NbPtGe has a bandgap of 0 eV. It is a metal.

The valence and conduction bands of AgGaGe2Se6 are separated by around 2.15 eV.

For Ca3Al2Ge3O12, Eg = 6.0 eV.

Cu2CdGeS0.8Se3.2 is characterized by a bandgap of about 1.45 eV.